Band gap
- copper indium telluride: 0.95 eV
- dicerium tritelluride: 1.2 eV
- copper aluminum telluride: 2.06 eV
- Sr₂CaTeO₆: 3.75 eV
- Cd0.89Mn0.11Te: 1.75 eV
- PbGd₂Te₄: 0.46 eV
- ditellurium iodide (Te₂I): 0.69 eV
- GaTe0.65Se0.35: 1.8 eV
- GaSe0.7Te0.3: 1.79 eV
- Pt₃Th₇: 0 eV